Band-gap energy
- CeSbSe2O: 0.6 eV
- CeErS3: 1.3 eV
- Ce2S3: 2.0 eV
- CeAuAl3: 0 eV